Measured properties

Experiments find that Co (P63/mmc, film, Fuchs) has a product of resistivity and mean free path of 12.2 10⁻¹⁶ Ω m². Experiments find that W (Im-3m, film, Fuchs) has a product of resistivity and mean free path of 10.1 10⁻¹⁶ Ω m². Experiment gives Nb (Im-3m) a product of resistivity and mean free path of 3.72 10⁻¹⁶ Ω m².